Band gap
- MoWS₄: 1.4 eV
- La₂Mo₃O₁₂: 3.6 eV
- Mo₆Se₈: 0 eV
- MoP₂: 0 eV
- La₂MoO₆: 3.65 eV
- Zn₂Mo₃O₈: 1.9 eV
- BMo₂: 0 eV
- NiMoO₄ (C2/m): 2.2 eV
- InMo₆Se₈: 0 eV
- CdMoTeO₆: 3.59 eV